Table 5. Band gap of some solids
Material	E_g (eV)
Rb2Cr3As3	0
praseodymium chromite (PrCrO3)	3.2